The gap is 0 eV for BiPdTe, 1.3 eV for Bi2S3, 3.43 eV for SrBi2Nb2O9, 2.18 eV for Bi4O5I2, 2.5 eV for Bi2YO4Cl and 1.5 eV for BiSeBr.